| Compound | Energy gap (eV) |
|---|---|
| BiPdSe | 0 |
| Gd4Ti(SeO)4 | 0.38 |
| SeTh | 0 |
| copper gallium selenide | 1.68 |